Pu (P21/m): Heat absorbed when tetragonal delta-prime Pu turns to bcc epsilon-Pu on heating at 486 degC; only the last of the five steps from monoclinic (P21/m) alpha-Pu to bcc (positive is endothermic) by measurement -> value 7.16 J/g
VO2 (P21/c, powder, monoclinic M1 to rutile R, 341 K): M1 to R transition, integrated DSC peak enthalpy per gram by measurement -> value 57.7 J/g
BaTiO3 (Pm-3m, 392.4 K): Enthalpy absorbed on heating through the transition from the tetragonal ferroelectric phase to the cubic paraelectric phase (cubic minus tetragonal; peak at 392.4 K) in Ba1-xCaxTiO3 with x = 0.20 of the Ba replaced by Ca; not a mixing enthalpy by measurement -> value 0.52 J/g